For LiLuF4, the band gap is 11.0 eV. Li2O exhibits a band gap of 8.0 eV. LiMgP has a band gap of 2.43 eV. Li2SrTa2O7 is a wide-gap material whose band gap is about 3.9 eV. Li0.016Ni0.984O's band gap is approximately 3.85 eV. How wide is the band gap in Li2CuMo2O8? It's 1.54 eV. Consider Cs2LiYBr6, which has a band gap of approximately 5.7 eV. The band gap in LiLa3GeS7 amounts to 3.02 eV. Consider Li4SnS4, which has a band gap of around 3.54 eV. The valence and conduction bands of LiBa2GaS4 are separated by 3.54 eV.